Table 5. Energy gap of some solids
Material	E_g (eV)
hafnium(IV) nitride	1.8
CsHf0.5W1.5O6	3.5
K₄Hf₃Se₁₄	2.02
Hf₃SeS₅	1.73
hafnium indium carbide (Hf₂InC)	0
Hf₃Fe(CuS₄)₂	0.22